YGa2 (P6/mmm, powder): Lattice constant c at a pressure of 8 GPa, just after the isostructural collapse to the low-c/a AlB2-type phase (4.094 A at zero pressure, 3.92 A at 6.32 GPa before the collapse) by measurement -> value 3.573 A
Al (Fm-3m, film, 295 K): Nearest-neighbour Ti-Al distance around substitutional Ti in fcc Al with 5 at.% Ti, at room temperature (absolute bond length, +/- 0.01 A) by measurement -> value 2.79 A
ReO3 (Pm-3m): Mean Re-O bond length in the hexagonal P6322 polymorph of ReO3 recovered to ambient pressure, at room temperature; longer than the 1.8735 A of cubic Pm-3m ReO3 by measurement -> value 1.906 A
AsI3 (R-3, powder): Lattice constant a (hexagonal axes) of rhombohedral AsI3 compressed by a nominally hydrostatic pressure of 101.6 kbar, down from 7.208 A at ambient pressure by measurement -> value 6.53 A
Bi2TeSe2 (R-3m, powder): lattice constant a (hexagonal axes) of the R-3m phase compressed to 9.1 GPa (4.2026 A at 0.4 GPa) by measurement -> value 4.0142 A
BaTiO3 (P63/mmc, 6-layer polytype, powder): Ti-Ti distance within the face-sharing Ti2O9 dimers of hexagonal BaTiO2.85, with oxygen vacancies on the face-sharing O(1) sites; the vacancies lengthen it from 2.690 A in stoichiometric hexagonal BaTiO3 by measurement -> value 2.7469 A
SrTiO3 (Pm-3m, powder): Co-Sr second-shell distance around Co3+ substituting for Ti in SrTiO3 with 3% Co (SrTi0.97Co0.03O3), at 300 K; an absolute distance, not a change by measurement -> value 3.354 A
Cu2Sb (P4/nmm, powder, 400 K): Fe-Sb bond length (four equal bonds) at 400 K in CuFeSb, the Cu2Sb structure with half of the Cu (the whole tetrahedral, 12-fold site) replaced by Fe by measurement -> value 2.693 A